Band-gap energy
- CeRhAl₄Si₂: 0 eV
- SiB₃: 2.0 eV
- KCeSiS₄: 2.68 eV
- Tm₂Fe₃Si₅: 0 eV